[experimental] ZnS (P63mc): elastic constant C13 = 51 GPa